| compound | value [A^3/atom], measured |
|---|---|
| Zr (Im-3m, polycrystal, 295 K): Volume per atom of bcc (beta) Zr compressed to 50.2 GPa at room temperature (down from 17.514 A^3 at 36.0 GPa) | 16.348 |